AgI (wurtzite) exhibits a band gap of 3.0 eV.

It takes around 2.32 eV to lift an electron across the band gap of Ag2CdGeS4.

The band gap of Ag5Cd8 is 0 eV, as it is metallic.

For K3AgSn3Se8, the band gap is 1.8 eV.